Silver dimolybdate (Ag2Mo2O7) is a semiconductor whose band gap is around 2.63 eV. For Ag2Ta4O11, the band gap is around 3.9 eV.